Band gap
- triboron silicide (SiB3): 2.0 eV
- SiC (α): 3.0 eV